Table 5. Bandgap of some solids
Material	$E_g$ (eV)
ZnSe0.5Te0.5	2.3
Tb4Ti(SeO)4	0.33